Cs3Bi1.2Sb0.8Br9 ($E_g$ = 2.47 eV) is a semiconductor. With a forbidden gap of about 0.26 eV, BaBiTe₃ is a narrow-gap material. BiPd is a metallic conductor, and has no forbidden gap. The forbidden gap of bismuth tellurium chloride (BiTeCl) is 0.7 eV. AgBi(PS₃)₂ has a forbidden gap of 1.7 eV. The forbidden gap of Bi₃O₄Cl is approximately 2.8 eV. Consider Ba₂TbBiO₆, which has a forbidden gap of about 0.92 eV. Bismuth oxychloride (BiOCl) is a wide-gap material. Its forbidden gap is 3.22 eV. Bismuth cobaltate is a semiconductor whose forbidden gap is around 1.7 eV. Another example is Hg₄BiS₂Cl₅, with a forbidden gap of about 2.52 eV.